| Crystal | $E_g$ (eV) |
|---|---|
| Li2La2Ti3O10 | 3.64 |
| La2TiZnO6 | 3.9 |